VS4
Band gap: 1.0 eV

PbTe0.6Se0.35S0.05
Band gap: 0.31 eV

Y6Si2.5S14
Band gap: 2.4 eV

LaErS3
Band gap: 1.6 eV

PtS2
Band gap: 0.95 eV

SnIn4S8
Band gap: 2.0 eV